It takes approximately 1.03 eV to lift an electron across the band gap of Hg0.316Cd0.684Se. La₂Mn₂Se₂O₃ is a semiconductor whose band gap is 1.38 eV. The band gap of YVSe₂O₈ is about 2.7 eV. Gold monoselenide is a semiconductor. Its band gap is 0.6 eV. For cadmium gallium selenide, the band gap is about 2.43 eV. What is the band gap of mercury chromium selenide (HgCr₂Se₄)? It is approximately 0.84 eV.